Laboratory data

## Ce(SiRu)2 (I4/mmm, 300 K): Fractional shortening of a per unit compressive uniaxial stress along [100], -(1/a)(da/dP), at 300 K (the compliance S11), from measured elastic constants; positive means a shortens under compression and lengthens under tension
Measured results
value: 0.63 1/Mbar